With a band gap of 1.09 eV, CuInS0.8Se1.2 is a semiconductor. With a band gap of about 1.37 eV, Na3InP2 is a semiconductor.